Some typical values of the band gap are 3.99 eV for Ca₂BN₂Cl and 4.17 eV for CuN₃.